Na₄SnSe₄ exhibits a band gap of approximately 2.17 eV. NaHfCuSe₃'s band gap is approximately 1.3 eV. How wide is the band gap in NaSb? It's 0.82 eV. The conduction band of Cu₃NaSn₂O₆ lies approximately 2.2 eV above its valence band. The band gap in NaB₃P₂S₁₀ amounts to approximately 3.42 eV. NaInS1.5Se0.5 is characterized by a band gap of around 2.89 eV. Na₄SnS₄ is a wide-gap material. Its band gap is approximately 3.25 eV. NaBr has a band gap of 7.5 eV. NaBa₄Ge₃S₁₀Cl exhibits a band gap of around 3.49 eV. Cs₂NaFeCl₆ exhibits a band gap of around 2.07 eV.